Cd3P2 possesses a band gap of approximately 0.55 eV.

P (black) possesses a band gap of about 0.3 eV.

The conduction band of CeCd3P3 lies 0.75 eV above its valence band.

The accepted value for the band gap of SrTi(PO4)2 is 3.6 eV.

Co(SiP)3 has a band gap of approximately 1.46 eV.

E_g(InAs0.76P0.24) = 0.61 eV.

The band gap of AsP is about 0.23 eV.

Take the band gap of NaMnPO4 to be around 5.18 eV.

LaIrP has a band gap of 0 eV. It is a metal.

EuNi2P4 has no band gap: it is a metal.